Band gap
- CsZnAgS2: 2.12 eV
- Cs2Nb4O11: 3.7 eV
- Cs2In2Cl6: 3.0 eV
- Cs2SnI5.28Cl0.72: 1.38 eV
- CsZnErSe3: 2.63 eV
- CsMgI3: 4.8 eV